The accepted value for the bandgap of CoP2 is around 0.34 eV. Consider Pb2P2S6, which has a bandgap of approximately 2.57 eV.